Experimental results

| compound | value [cm2/s], measured |
|---|---|
| CdSe (P63mc): Thermal diffusivity (not conductivity) of CdSe with 15% of the Cd replaced by Mg, by infrared photothermal radiometry; down from 0.038 cm2/s for pure CdSe measured the same way | 0.01 |